Reported measurements

| formula | value [Gd atoms per Sr (2b) site], lab-measured |
|---|---|
| SrGd2Al2O7 (I4/mmm): Fraction of the 12-coordinated Sr sites (Wyckoff 2b) occupied by Gd (Gd-on-Sr antisites) in stoichiometric SrGd2Al2O7, balanced by 0.14 Sr on the 9-coordinated Gd site (4e); 0 would be full order and 2/3 a random distribution. A site occupancy, not a defect energy | 0.28 |